Experimental results

## NaCl (Fm-3m, polycrystal, 295 K): Thermal conductivity of rock-salt (B1) NaCl compressed to 28.4 GPa at room temperature, up from 5 W/(m K) at ambient pressure (uncertainty about 20%)
Measured results
value: 50 W/(m K)

## CdSe (F-43m, 295 K): Thermal conductivity of bulk wurtzite CdSe at room temperature, lower than the 10.6 to 18.8 W/(m K) measured at 300 K on zinc blende CdSe nanowires and a nanoribbon; bulk zinc blende CdSe was not measured
Measured results
value: 9 W/(m K)

## SiO2 (P42/mnm, 295 K): Lattice thermal conductivity of SiO2 in the unchanged rutile structure (pure stishovite) at ambient conditions, the reference for comparison with other polymorphs; the value itself, not a difference, direction not resolved
Measured results
value: 80 W/(m K)

## SiO2 (P42/mnm, along c, 295 K): Thermal conductivity of SiO2 in the alpha-quartz structure (P3121 or its mirror image, instead of rutile-type stishovite), parallel to the c axis, at ambient conditions; the value itself, not a difference
Measured results
value: 10.8 W/(m K)

## CdSe (P63mc, nanostructure, 300 K): Thermal conductivity at 300 K of CdSe in the zinc blende phase instead of wurtzite: single-crystal nanowire 52 nm in diameter, along <110>, contact resistance removed, lowered by boundary scattering (bulk wurtzite is quoted as 9 W/(m K))
Measured results
value: 11.9 W/(m K)

## CdSe (P63mc, nanostructure, 300 K): Thermal conductivity at 300 K of CdSe in the unchanged wurtzite phase, as the reference for a zinc blende nanoribbon of similar size (18.8 W/(m K)): single-crystal nanoribbon 352 nm wide and 172 nm thick, along [001], well below the 9 W/(m K) quoted for bulk wurtzite
Measured results
value: 3.6 W/(m K)